Cr23C6 has a gap of 0 eV. It is a metal.

CrFeO3 is characterized by a gap of approximately 1.67 eV.

Na2Cr3As3 is metallic, so its gap is 0 eV.

Cadmium chromium sulfide (CdCr2S4) has a 1.6 eV gap.